With a band gap of 3.75 eV, Ba2La2Zn(WO6)2 is a wide-gap material. Another example is BaTa2V2O11, with a band gap of 2.36 eV. BaRu2As2 is a metal ($E_g$ = 0 eV). Cu2BaSnS4 is a semiconductor with a band gap of about 1.95 eV. What is the band gap of Ba-122 (BaFe2As2)? It has none, as it is a metal. It takes 3.22 eV to lift an electron across the band gap of barium metatitanate.